K is metallic, so its band gap is 0 eV.

For K₂Ti₆O₁₃, the band gap is around 3.5 eV.

K0.8Fe1.6Se2 has a 0.5 eV band gap.

With a band gap of 0.54 eV, KSnSb is a semiconductor.

K₂Hg₃Ge₂S₈ has a band gap of about 2.7 eV.

For KZrCuSe₃, E_g = 0.9 eV.